What is the band gap of Cd2P3I? It is 1.74 eV.

Tl6SeI4 is known to have a band gap of 1.86 eV.